compound, source, unit cell
CsTiF4 (P4/nmm), experimental, "a = 7.897 Å, c = 6.506 Å, 16.91 Å³ per atom"
BaNd2BeO5 (P21/c), experimental, 13.39 Å³ per atom
In0.904Pd0.916Au0.18 (Pm-3m), experimental, a = 3.247 Å
"BaB2O4 (R-3c, 298 K)", experimental, "a = 7.227 Å, c = 39.031 Å, 14.01 Å³ per atom"
"C7H9N2O2S (P-1, 129 K)", experimental, 10.50 Å³ per atom
"AsS (P21/c, 296 K)", experimental, 24.90 Å³ per atom
"Li4Ca(BO3)2 (Pnnm, powder)", experimental, b = 9.24 Å
"NpI4O12 (P42/n, 193 K)", experimental, "a = 9.879 Å, c = 5.306 Å, 15.23 Å³ per atom"
ZnFeV4O8 (Fd-3m), experimental, a = 8.412 Å
"H8C6O5 (C2, 20 K)", experimental, 9.59 Å³ per atom
GdNiCu4 (P6/mmm), experimental, "a = 5.003 Å, c = 4.055 Å"
NdTaO4 (P2/c), experimental, b = 5.6 Å
KTeF5 (Pbcm), experimental, "a = 4.72 Å, b = 9.18 Å, c = 11.24 Å, 17.39 Å³ per atom"
TaAs (I41md), experimental, "a = 3.431 Å, c = 11.625 Å"
Al1.994Fe0.006SiO5 (Pnma), experimental, b = 5.77 Å
"C9H8BF4N2 (P-1, 180 K)", experimental, 10.11 Å³ per atom